Measured properties

When CsCoCl3 (P63/mmc) is measured, the unit cell is a = 7.202 Å, c = 6.032 Å, 27.09 Å³ per atom. When DyFe2.2Al0.8 (P63/mmc) is measured, the unit cell is a = 5.191 Å, c = 16.639 Å. When WSe2 (P63/mmc, 2H) is measured, the unit cell is c = 12.95 Å. When C4HO3NCl2 (P21/c, 293 K) is measured, the unit cell is 13.87 Å³ per atom. When FeGe2 (I4/mcm, 295 K) is measured, the unit cell is a = 5.908 Å, c = 4.955 Å. Researchers measured Co4B6O13 (I-43m) and found that its unit cell is a = 7.482 Å, 9.11 Å³ per atom. Researchers measured VBr3 (R-3, rhombohedral BiI3 type, hexagonal setting, 300 K) and found that its unit cell is a = 6.382 Å, c = 18.438 Å. When In1.942Sn0.058O3.026 (Ia-3) is measured, the unit cell is a = 10.125 Å. Researchers measured C5H5ON3 (P-1, 10 K) and found that its unit cell is 9.55 Å³ per atom. When K2Cr2O7 (C2/m) is measured, the unit cell is 16.18 Å³ per atom. Researchers measured Na2CdH4S2O10 (P21/c) and found that its unit cell is 10.84 Å³ per atom. Researchers measured Cd7P4H2Se2O22 (P21/c, 293 K) and found that its unit cell is 13.00 Å³ per atom. Researchers measured VMoO5 (P4/n) and found that its unit cell is a = 6.608 Å, c = 4.265 Å, 13.30 Å³ per atom. When Gd2Pt2O7 (Fd-3m, powder, 300 K) is measured, the unit cell is a = 10.263 Å. Researchers measured Co2.398Zn16.245Mn1.357 (P62, hexagonal delta-phase, hP60, 293 K) and found that its unit cell is a = 11.326 Å, c = 7.739 Å. When CaAl2Si2 (P-3m1, trigonal CaAl2Si2-type, 298 K) is measured, the unit cell is a = 4.137 Å, c = 7.131 Å. When BaTi2O5 (C2) is measured, the unit cell is a = 16.909 Å, b = 3.937 Å, c = 9.419 Å. Researchers measured Sr4As2O (I4/mmm) and found that its unit cell is c = 16.364 Å. When Fe2O3 (Pna21) is measured, the unit cell is a = 5.085 Å, b = 8.774 Å, c = 9.468 Å, 10.56 Å³ per atom. When Ba8Al2IrO14 (C2/m, monoclinic C2/m, 90 K) is measured, the unit cell is a = 19.828 Å. Researchers measured La3Os2O10 (C2/m) and found that its unit cell is 13.17 Å³ per atom. Researchers measured Sr1.31Pb0.69GeSe4 (Ama2) and found that its unit cell is a = 10.312 Å, b = 10.393 Å, c = 7.421 Å. When LaOs2Si2 (I4/mmm) is measured, the unit cell is a = 4.199 Å. When C5H12O2NCl (P21) is measured, the unit cell is 9.50 Å³ per atom. Researchers measured SrSn2Se4 (Fdd2, 293 K) and found that its unit cell is a = 21.892 Å, b = 21.893 Å, c = 13.547 Å, 28.99 Å³ per atom. Researchers measured Tm2O3 (Ia-3, powder, 298 K) and found that its unit cell is a = 10.485 Å. Researchers measured Ba2Ge (Pnma) and found that its unit cell is a = 8.38 Å, b = 5.48 Å, c = 10.04 Å, 38.42 Å³ per atom. When Mg0.59Zn0.41WO4 (P2/c, 293 K) is measured, the unit cell is a = 4.687 Å, b = 5.691 Å, c = 4.928 Å. When BaSiN2 (Cmce, 150 K) is measured, the unit cell is a = 5.605 Å, b = 11.361 Å, c = 7.585 Å, 15.09 Å³ per atom. When C16H22Br4F2N2Pb (C2/c, 173 K) is measured, the unit cell is 11.74 Å³ per atom. Researchers measured C7H11N3O (P21/m, 123 K) and found that its unit cell is 9.08 Å³ per atom. Researchers measured LiMgN (Pnma, powder) and found that its unit cell is a = 7.159 Å, b = 3.507 Å, c = 5.014 Å.